Take the energy gap of bismuth telluride bromide (BiTeBr) to be about 0.62 eV.

The conduction band of Hg3Te2Br2 lies about 2.7 eV above its valence band.

Cuprous aluminum tetrabromide (CuAlBr4)'s energy gap is about 4.39 eV.

Another example is InSb2Se4Br, with an energy gap of about 1.35 eV.